Mo2Ti2AlC3 is a metal (E_g = 0 eV).

The bandgap of ScMo6S8 is 0 eV, as it is metallic.

KMo6S8 is metallic, so its bandgap is 0 eV.

Be22Mo has a bandgap of 0 eV. It is a metal.

For Bi2Mo2O9, E_g = 3.1 eV.

For lithium cesium molybdate (CsLiMoO4), the bandgap is about 4.2 eV.